Zr has no energy gap: it is a metal. CsZr0.5W1.5O6 has a 3.5 eV energy gap. BaZr0.999Bi0.001O3's energy gap is approximately 4.9 eV. ZnGa2Te4 has an energy gap of 1.35 eV.